The conduction band of cobalt titanium trioxide (CoTiO3) lies 2.25 eV above its valence band.

Li2TiTeO6 is a wide-gap material. Its band gap is 3.67 eV.